Band gap
- magnesium thioaluminate: 4.14 eV
- magnesium germanide: 0.54 eV